For Rb₂LiVO₄, the gap is approximately 3.8 eV. Pb₂V₃Se₅O₁₈ (E_g = 3.14 eV) is a wide-gap material. It takes about 3.85 eV to lift an electron across the gap of Mg₃(VO₄)₂. What is the gap of hexavanadium tridecaoxide (V₆O₁₃)? It is 0.12 eV. V₃Sn has no gap: it is a metal. For NdVO₄ (zircon), the gap is around 3.72 eV. Sodium tetrathiovanadate has a gap of 2.1 eV. V₃In is metallic, so its gap is 0 eV. What is the gap of TaV₂? It has none, as it is a metal. For Ti0.995V0.005O2, the gap is approximately 3.21 eV.